The conduction band of SiO₂ lies 9.0 eV above its valence band.

Mn₄Si₇ is a semiconductor. Its band gap is 0.6 eV.

Another example is Cu₆Si₆O₁₈, with a band gap of 3.52 eV.

The band gap in RuSi0.5Ge0.5 amounts to approximately 0.2 eV.